Gadolinium oxyorthosilicate exhibits a band gap of 5.95 eV.

Another example is Gd2SeO2, with a band gap of approximately 3.6 eV.